Ba₂InSbSe₅ is known to have a band gap of 1.92 eV.

The valence and conduction bands of Tl₂In₂SeS₃ are separated by 2.19 eV.

Cobalt diselenide is a metal (Eg = 0 eV).

Cu₂I₂Se₆ is characterized by a band gap of about 1.95 eV.

Going from PbTe0.45Se0.35S0.2 to Na₂ZnGe₂Se₆, the band gap rises from 0.34 eV to 2.36 eV.

Eg(Sr₂GeSe₄) = 2.0 eV.

For NaSbSe₂, the band gap is 1.3 eV.

With a band gap of 1.4 eV, CsCu₅Se₃ is a semiconductor.

CuRh₂Se₄ has a band gap of 0 eV. It is a metal.